Laboratory data

[lab-measured] Zr5Al3 (I4/mcm): formation enthalpy = -384 kJ/mol
[lab-measured] UH2O4 (Pbca, at 298 K, by oxide melt solution calorimetry): formation enthalpy = -1537 kJ/mol
[lab-measured] TiFe2 (P63/mmc, 298 K): formation enthalpy = -81.6 kJ/mol
[lab-measured] FeCl3 (R-3, powder, 298.15 K): formation enthalpy = -395.6 kJ/mol
[lab-measured] RuTe2 (Pa-3, powder, 298.15 K): formation enthalpy = -121.1 kJ/mol
[lab-measured] Tl3AgTe2 (P21/c, 298 K): formation enthalpy = -147.3 kJ/mol
[lab-measured] Yb5Pb3 (P63/mcm, 298 K): formation enthalpy = -462 kJ/mol
[lab-measured] Na3AlF6 (P21/c, 298 K): formation enthalpy = -3312 kJ/mol
[lab-measured] LiN3 (C2/m): formation enthalpy = 10.79 kJ/mol
[lab-measured] TiFe2 (P63/mmc, at 298 K, by solution calorimetry): formation enthalpy = -81.6 kJ/mol
[lab-measured] Fe4N (Pm-3m, at 298 K): formation enthalpy = -10.9 kJ/mol
[lab-measured] CaCrO4 (I41/amd, powder, 298 K): formation enthalpy = -1402 kJ/mol
[lab-measured] ZrMn2 (P63/mmc): formation enthalpy = -66.6 kJ/mol
[lab-measured] Sc2O3 (Ia-3, 298 K): formation enthalpy = -1908 kJ/mol
[lab-measured] LiTl (Pm-3m, 293 K): formation enthalpy = -53.55 kJ/mol
[lab-measured] InTe (I4/mcm, 298.15 K): formation enthalpy = -71.2 kJ/mol